Gap
- ZnBi2O6: 1.8 eV
- Cd2Os2O7: 0.08 eV
- Ge(SeO3)2: 5.27 eV
- LuPO4: 8.27 eV